| Crystal | Band-gap energy (eV) |
|---|---|
| AlPt | 0 |
| NaAlSi | 0 |
| CuGa0.3Al0.7O2 | 2.1 |
| Al2Ru | 0.3 |
| UAu2Al | 0 |
| CuAl0.5Ga0.5O2 | 2.84 |